Table 8. Band-gap energy of some solids
Material	E_g (eV)
MgTi2O5	3.6
Sr2Mg(BO3)2	7.21
Mg0.27Zn0.73O	3.92
LiMgVO4	3.43